Some typical values of the band gap are 1.57 eV for Cd0.9Zn0.1Te, 2.58 eV for CdGaInS₄, 8.0 eV for CdF₂ and 2.7 eV for Cd0.56Mg0.44Se.